Strontium monosulfide exhibits a gap of about 4.1 eV.

Y4Si3S12's gap is approximately 2.5 eV.

For Ba3S(GeOS3), $E_g$ = 3.63 eV.

Vanadium tetrasulphide ($E_g$ = 1.0 eV) is a semiconductor.

$E_g$(MgYb2S4) = 2.5 eV.

The conduction band of platinous sulfide (PtS) lies around 0.64 eV above its valence band.

Take the gap of cadmium thiogallate (CdGa2S4) to be 3.44 eV.

Lead sulfide is characterized by a gap of 0.41 eV.

Ba2SrSc2Cu2S2O5 ($E_g$ = 3.12 eV) is a wide-gap material.

Take the gap of Bi2Te2S to be 0.22 eV.